ScPdGe is a metal (E_g = 0 eV).

Palladium(II) selenide (PdSe) is a narrow-gap material whose band gap is 0.2 eV.

LuPd₂Si₂ is metallic, so its band gap is 0 eV.

What is the band gap of Ta₄Pd₃Te₁₆? It has none, as it is a metal.

K₂PdC₂ is characterized by a band gap of approximately 2.55 eV.

LaPd₃ has no band gap: it is a metal.

Palladium monoantimonide is a metallic conductor, and has no band gap.

What is the band gap of palladium (Pd)? It has none, as it is a metal.

Palladium diselenide is a narrow-gap material with a band gap of approximately 0.4 eV.

The band gap of YbPd₂Si₂ is 0 eV, as it is metallic.